The bandgap of ScRh2 is 0 eV, as it is metallic. Ta3Rh is a metallic conductor, and has no bandgap. RhI3 is a semiconductor. Its bandgap is about 1.2 eV. La3Rh4Sn13 is a metallic conductor, and has no bandgap. The bandgap of RhSc is 0 eV, as it is metallic. E_g(ReSeS) = 1.39 eV. NbRe has a bandgap of 0 eV. It is a metal. Re has a bandgap of 0 eV. It is a metal. Re7B3 has no bandgap: it is a metal. Re6S8Br2 has a 1.7 eV bandgap.